Table 4. Energy gap of some solids
Material	Eg (eV)
YRuO₃	0.07
CuY₃GeS₇	2.12
Y₃Pd	0
Y₄AlSiNO₈	4.56
YH₃	2.45
Y6Si2.5S14	2.4
Ru₂Y	0
B₁₂Y	0
MgY₂S₄	2.38
YInO₃	3.8